Laboratory data

- SnSe (Pnma, at 80 K, by Mössbauer spectroscopy, for Sn): quadrupole splitting (measured) 0.79 mm/s
- FeTe2 (Pnnm, at room temperature, by Mössbauer spectroscopy, on a polycrystal, for Fe): quadrupole splitting (measured) 0.52 mm/s
- FeCuO2 (R-3m, at room temperature, by Mössbauer spectroscopy, on a polycrystal, for Fe): quadrupole splitting (measured) 0.62 mm/s